Measurements on Nb (Im-3m, polycrystal, 295 K) yield a Poisson's ratio of 0.4. By experiment, one obtains for Mo (Im-3m, polycrystal, 295 K) a Poisson's ratio of 0.31.